Experimental results

In the laboratory, CrCl3 (R-3, rhombohedral low-temperature phase, 2 K) shows a saturation moment per atom of 0.75 μB.

According to lab measurements, MnSn(BO3)2 (R-3, powder, 1.8 K) has a saturation moment per atom of 0.5 μB.